Ba5Ta4O15 ($E_g$ = 3.9 eV) is a wide-gap material.

Take the gap of Ba2ZnS3 to be approximately 3.18 eV.